Band gap
- Sr2Ti0.6Mn0.4O4: 1.8 eV
- Li2SrSnS4: 3.1 eV